The band gap is 1.65 eV for KTbSe₄, 1.0 eV for K₂CsSb, 2.3 eV for KInSnS₄ and 0 eV for Hg₃K.